| Compound | Forbidden gap (eV) |
|---|---|
| Ta | 0 |
| TaFeSb | 0.53 |
| TbMo6Se8 | 0 |
| KTbSe4 | 1.65 |
| Tb | 0 |
| Tb4O4Se3 | 1.38 |
| RbTb2CuSe4 | 1.62 |
| TbMn2O5 | 1.4 |
| TbV2BiO8 | 2.62 |
| Mo3Tc | 0 |